With a band gap of 1.88 eV, Rb2CuCl2Br2 is a semiconductor. SrRbFe4As4 has a band gap of 0 eV. It is a metal. Rb7Sb3Cl16 is a wide-gap material with a band gap of 3.27 eV. The accepted value for the band gap of RbPbCO3F is about 4.1 eV. Take the band gap of RbZn4As3 to be approximately 0.58 eV. RbHfCuSe3 is a semiconductor with a band gap of approximately 1.2 eV. RbH3(SeO3)2 is characterized by a band gap of 4.84 eV. Rubidium chloride (RbCl) has a wider band gap (8.29 eV) than Rb2LiVO4 (3.8 eV). The accepted value for the band gap of RbSb is around 0.88 eV.